Experimental results

Experiments find that Zn0.7382Cd0.2618S (P63mc) has a unit cell of a = 3.9 Å, c = 6.37 Å.
Experiments find that C3H10O5N2 (Pna21, 295 K) has a unit cell of a = 8.01 Å, b = 7.64 Å, c = 10.84 Å, 8.3 Å³ per atom.
Experiment gives MgO (Fm-3m, 300 K) a unit cell of a = 4.21 Å, 9.4 Å³ per atom.
Experiments find that ZnMnO3 (R-3, 295 K) has a unit cell of a = 4.96 Å, c = 13.79 Å.